For AgAl0.2Ga0.8O2, Eg = 2.31 eV.

NaAg2 is a metallic conductor, and has no band gap.